Values from experiment

[measured] SrSi2 (P4132): Solid solubility limit of Ba in cubic SrSi2: the largest x in Sr1-xBaxSi2 (Ba in place of Sr) that the cubic phase normally takes up; x = 0.19 was reached by spark plasma sintering at 250 MPa and 1023 K: value = 0.13 Ba fraction x of the Sr sites